YNbO₄ is a wide-gap material with a bandgap of 4.4 eV.

Nb₂₁S₈ is a metal, with no bandgap.

Take the bandgap of GdNbO₄ to be around 4.93 eV.

What is the bandgap of Nb? It has none, as it is a metal.

The bandgap of NbB₂ is 0 eV, as it is metallic.

Take the bandgap of KTa0.5Nb0.5O3 to be 3.6 eV.